RbGeCl3 has a 3.9 eV bandgap.

TiOCl possesses a bandgap of around 1.8 eV.

For Cs2HfCl6, Eg = 5.6 eV.

Bi3O4Cl is known to have a bandgap of about 2.8 eV.